Ag₃AsO₄
Band-gap energy: 1.55 eV

Ag₆HgSiSe₆
Band-gap energy: 1.0 eV